Be22W
Gap: 0 eV

Nb3Be2
Gap: 0 eV

Au2Bi
Gap: 0 eV

Al2Ag2Bi2S3Cl8
Gap: 2.2 eV

Mg3Sb1.4Bi0.6
Gap: 0.27 eV

BiOI
Gap: 1.79 eV

SrBiClO2
Gap: 3.5 eV

CuBi2O4
Gap: 1.75 eV

BaBi2Nb2O9
Gap: 3.3 eV

RuBi3
Gap: 0 eV